The band gap in CsCdTmTe₃ amounts to about 2.01 eV. Cadmium silicon diphosphide is a semiconductor with a band gap of approximately 2.2 eV. YbCdSn is a metallic conductor, and has no band gap. Cadmium aluminum sulfide is a wide-gap material with a band gap of 4.2 eV. The band gap of K₂Cd(SeO₃)₂ is approximately 4.77 eV. How wide is the band gap in Zn0.07Cd0.93S? It's approximately 2.5 eV.